Ga2.5As1.5Se1.5 possesses a band gap of 1.6 eV.

For CuGa0.95In0.05Se2, Eg = 1.65 eV.

Cu0.88Ga0.815Ge0.17S2 is a semiconductor whose band gap is 2.15 eV.

AgGaO2 (β) is a semiconductor. Its band gap is around 2.18 eV.

Ba4Ga4SnSe12's band gap is approximately 2.16 eV.

Ga0.6In0.4As possesses a band gap of around 0.9 eV.

For UPd2Ga, the band gap is zero.

For GaInO3, Eg = 3.3 eV.

GaP0.5As0.5 (Eg = 2.03 eV) is a semiconductor.

Gallium fluoride (GaF3) (Eg = 9.8 eV) is an insulator.